Na5Al3F14 (P4/mnc, at 589 nm, along c) was studied experimentally, and its refractive index equals 1.342.
BaTiO3 (P4mm, film, at 1550 nm, tetragonal perovskite, in the basal plane, 300 K) was studied experimentally, and its refractive index equals 2.33.